{"formula": "La2InCu2 (P4/mbm)", "source": "measured", "unit cell": "a = 7.81 Å, c = 4 Å, 24.4 Å³ per atom"}
{"formula": "LiNH2 (I-4, powder, 295 K)", "source": "measured", "unit cell": "a = 5.04 Å, c = 10.26 Å"}
{"formula": "Er2CoGa8 (P4/mmm)", "source": "measured", "unit cell": "c = 10.96 Å"}
{"formula": "CuSbS2 (Pnma, powder)", "source": "measured", "unit cell": "a = 6.02 Å, b = 3.8 Å, c = 14.5 Å"}
{"formula": "NdCrO3 (Pnma, polycrystal, 295 K)", "source": "measured", "unit cell": "a = 5.48 Å, b = 7.69 Å, c = 5.42 Å"}
{"formula": "Sr0.9955Pr0.003Ti0.2Zr0.8O3 (Pnma)", "source": "measured", "unit cell": "a = 5.78 Å, b = 8.11 Å, c = 5.73 Å"}
{"formula": "Nb(SBr)2 (P-1)", "source": "measured", "unit cell": "a = 6.52 Å, b = 6.58 Å, c = 7.25 Å"}
{"formula": "C10H10Br6N2O2U (P-1, 293 K)", "source": "measured", "unit cell": "16.3 Å³ per atom"}